Experimental results

Experiment gives BaSi2 (Pnma, diffuse reflectance) a band gap of 1.24 eV. Experiment gives Zn3As2 (I41/acd) a band gap of 1.0 eV. Experiments find that Mo0.1W0.9S2 (P-6m2, 1 layer, scanning tunnelling spectroscopy, 300 K) has a band gap of 2.36 eV. Experiment gives Sn0.31Ge0.69Se (Pnma, nanostructure, diffuse reflectance) a band gap of 1.07 eV.